The band gap of Ta2Se is 0 eV, as it is metallic. RbSc(SeO3)2 is a wide-gap material. Its band gap is 4.9 eV.